Measured properties

[measured] C8H36B6CrO2 (P21/c, 153 K): unit cell = 8.48 Å³ per atom